The valence and conduction bands of InBr are separated by 2.13 eV.

Consider Cs2SnCl5.6Br0.4, which has a band gap of 3.87 eV.

With a band gap of 7.4 eV, RbBr is an insulator.

For CuTeBr, E_g = 1.4 eV.

Ce3Br(SiS4)2 (E_g = 2.82 eV) is a semiconductor.

Take the band gap of LiBr to be 7.6 eV.